Take the band gap of Bi₂O₂(OH)(NO₃) to be about 3.24 eV. Consider YMn₂O₅, which has a band gap of about 1.21 eV. The conduction band of Ca₂InSbO₆ lies around 4.5 eV above its valence band. Sr₂GaSbO₆ exhibits a band gap of 3.83 eV.